GST
Energy gap: 0.5 eV

PbGeS3
Energy gap: 2.57 eV

CePt4Ge12
Energy gap: 0 eV

magnesium metagermanate (MgGeO3)
Energy gap: 5.68 eV

hafnium digermanide (HfGe2)
Energy gap: 0 eV

Pb0.91Ge0.09Se
Energy gap: 0.28 eV

SrCdGeSe4
Energy gap: 1.9 eV

Hf5Ge3
Energy gap: 0 eV

Li2In2GeSe6
Energy gap: 2.3 eV

Rb4GeP4S12
Energy gap: 3.0 eV